Consider AuTeI, which has a gap of 0.9 eV.

LaIn4Au2 has a gap of 0 eV. It is a metal.

Nb3Au is a metal, with no gap.

AlAu4 is a metal (E_g = 0 eV).

AgTe4Au is metallic, so its gap is 0 eV.

The gap of EuAuSb is 0 eV, as it is metallic.